Fe0.94O (Fm-3m) by measurement -> shear modulus 47 GPa
Ce (Fm-3m, polycrystal) by measurement -> shear modulus 11 GPa
Eu2ZnSb2 (P63/mmc, polycrystal) by measurement -> shear modulus 28 GPa
TaC0.994 (Fm-3m, 296 K) by measurement -> shear modulus 217 GPa
C0.9975B0.0025 (Fd-3m, doped, diamond) by measurement -> shear modulus 517 GPa
Mg2SiO4 (Fd-3m) by measurement -> shear modulus 120 GPa
TaNbCr2O8 (P42/mnm) by measurement -> shear modulus 119 GPa
HgTe (F-43m) by measurement -> shear modulus 15 GPa